Table 4. Band gap of some solids
Material	E_g (eV)
LaMnPO	1.0
lead selenite (PbSeO3)	3.17
Na3C3N3O3	5.06
Bi2O3 (α)	2.85